Y3Ni
Energy gap: 0 eV

YMn2O5
Energy gap: 1.21 eV

yttrium trihydride (YH3)
Energy gap: 2.45 eV

YPd3
Energy gap: 0 eV

YTiO3
Energy gap: 1.0 eV

Cu3YSe3
Energy gap: 0.88 eV